{"formula": "Mg2GeO4 (Fd-3m): Solubility limit of Zn in the Mg2GeO4 spinel at 820 °C: the largest fraction x of Mg replaced by Zn for which (Mg1-xZnx)2GeO4 stays a single spinel phase, from hydrothermal phase-equilibrium runs", "source": "experimental", "value [fraction of Mg replaced by Zn]": 0.27}